Na2In2GeSe6
Energy gap: 2.47 eV

Ag2ZrF2(SeO3)2
Energy gap: 3.12 eV